The forbidden gap is 0.93 eV for Cu0.75Ag0.2InTe2, 2.86 eV for LiInSe2, 0 eV for InSn and 2.62 eV for Zn2In2S5.